Some typical values of the bandgap are 6.42 eV for CH6BF4N3 and 2.4 eV for Cu(OH)Cl.